Zn0.6607Fe0.3393S (P63mc) | measured | unit cell a = 3.841 Å, c = 6.286 Å
UB2 (P6/mmm) | measured | unit cell a = 3.13 Å, c = 3.989 Å, 11.28 Å³ per atom
C16H11Cl4CsO6 (P-1, 200 K) | measured | unit cell 13.37 Å³ per atom
GaMo4Se8 (Imm2, 40 K) | measured | unit cell a = 7.157 Å, b = 7.218 Å, c = 10.165 Å, 20.20 Å³ per atom
LiCuVO4 (Imma, orthorhombic) | measured | unit cell b = 5.809 Å
Mg2Cu3Si (P63/mmc) | measured | unit cell a = 5.001 Å, c = 7.872 Å
AgGaTe2 (I-42d) | measured | unit cell c = 11.96 Å
Y4AlSiNO8 (P21/c, 300 K) | measured | unit cell 13.43 Å³ per atom
LuNi5 (P6/mmm) | measured | unit cell a = 4.834 Å, c = 3.969 Å, 13.39 Å³ per atom
C12H14MnN4O14 (P-1, 297 K) | measured | unit cell 9.99 Å³ per atom
C6H7O2N3 (P21/c, 293 K) | measured | unit cell 9.10 Å³ per atom
TaSe2 (P63/mmc) | measured | unit cell a = 3.46 Å, c = 25.18 Å, 21.75 Å³ per atom
BaTiSi3O9 (P-6c2) | measured | unit cell a = 6.6 Å, c = 9.74 Å, 13.12 Å³ per atom
SeCuO3 (P21/c, powder, monoclinic Cu(SeO3)-III, P21/n setting) | measured | unit cell a = 7.712 Å, b = 8.238 Å, c = 8.498 Å
C2H5O2N (P1, 290 K) | measured | unit cell 7.79 Å³ per atom
ZnFe4CoO8 (Fd-3m, 295 K) | measured | unit cell a = 8.411 Å
Na0.47Bi0.47Ba0.06Ti0.98V0.02O3 (R3c, rhombohedral perovskite, hexagonal setting) | measured | unit cell a = 5.5 Å, c = 13.553 Å
NiH2SO5 (C2/c, 193 K) | measured | unit cell 9.50 Å³ per atom
KGdTe2 (R-3m) | measured | unit cell a = 4.497 Å
ScPt (Pm-3m) | measured | unit cell a = 3.27 Å, 17.48 Å³ per atom
Eu2CdP2 (Cmc21, 200 K) | measured | unit cell b = 16.35 Å
Nb3Os (Pm-3n) | measured | unit cell a = 5.14 Å
La2Al2I (P63/mmc) | measured | unit cell a = 4.372 Å, c = 17.605 Å
Sm1.98Eu0.02O3 (Ia-3) | measured | unit cell a = 10.934 Å
LiH (Fm-3m) | measured | unit cell a = 4.085 Å, 8.52 Å³ per atom
CaCu3Rh4O12 (Im-3) | measured | unit cell a = 7.393 Å
CoMo2S4 (Cc) | measured | unit cell 15.81 Å³ per atom
CaAu4.08Zn1.92 (I4/mmm) | measured | unit cell a = 6.928 Å, c = 5.276 Å
Sr2NiP2O8 (P21/c, 298 K) | measured | unit cell 13.19 Å³ per atom
MgSiO3 (Pnma) | measured | unit cell b = 6.896 Å
Ni0.75Cu0.25Al2O4 (Fd-3m) | measured | unit cell a = 8.048 Å
K2AgP (Cmcm) | measured | unit cell a = 9.813 Å, b = 7.694 Å, c = 5.964 Å